The band gap is 3.03 eV for ZnGeGaN3, 2.55 eV for Ga4SnSe7, 0 eV for CePd2Ga, 0.13 eV for GaNb4S8, 1.54 eV for Ga0.2In0.8P, 4.79 eV for Al0.2Ga1.8O3, 0.35 eV for FeGa2.466Al0.534, 2.3 eV for La3GaS5O, 6.6 eV for YGG (Y3Ga5O12) and 1.95 eV for BaGa2SnSe6.